Values from experiment

According to lab measurements, TaNb3C4 (Fm-3m, 98.6% dense, load 98 N) has a Vickers hardness of 16 GPa.
According to lab measurements, FeCO3 (R-3c, load 0.98 N) has a Vickers hardness of 3.4 GPa.
In the laboratory, Nb3B2 (P4/mbm, load 0.49 N) shows a Vickers hardness of 22 GPa.
According to lab measurements, Nb0.553Mo0.447 (Im-3m, load 9.81 N, 300 K) has a Vickers hardness of 3.5 GPa.
In the laboratory, Co2MoB4 (Immm, polycrystal, load 9.8 N) shows a Vickers hardness of 11 GPa.
According to lab measurements, V17Ge31 (P-4n2, polycrystal) has a Vickers hardness of 7.8 GPa.
According to lab measurements, Te3As2 (C2/m, polycrystal, load 0.15 N) has a Vickers hardness of 1.6 GPa.
According to lab measurements, CrN (Fm-3m) has a Vickers hardness of 16 GPa.
According to lab measurements, Cr (Im-3m, polycrystal, load 9.8 N, 300 K) has a Vickers hardness of 1.2 GPa.
In the laboratory, NbB2 (P6/mmm, load 0.29 N) shows a Vickers hardness of 26 GPa.
In the laboratory, Bi2Pt (Pa-3, load 0.245 N) shows a Vickers hardness of 4.3 GPa.
According to lab measurements, B1.1Rh (P63/mmc, load 0.98 N) has a Vickers hardness of 16 GPa.
According to lab measurements, Os (P63/mmc) has a Vickers hardness of 3 GPa.
According to lab measurements, TlHgAsS3 (Cmce, load 0.098 N) has a Vickers hardness of 0.31 GPa.
In the laboratory, NaClO3 (P213) shows a Vickers hardness of 1.2 GPa.